| Material | Band gap (eV) |
|---|---|
| Ag2SrSiS4 | 2.08 |
| Sr3SiO | 0.84 |